Band gap
- molybdenum mononitride: 0 eV
- lanthanum molybdenum sulfide: 0 eV
- silver dimolybdate (Ag2Mo2O7): 2.63 eV
- Mo3Pt: 0 eV
- NiMoO4 (C2/m): 2.2 eV
- Mo3Al2C: 0 eV
- zinc molybdenum oxide (ZnMoO4): 3.22 eV
- Mo4Ru2Se8: 1.3 eV
- RhMo: 0 eV
- Mo2Re: 0 eV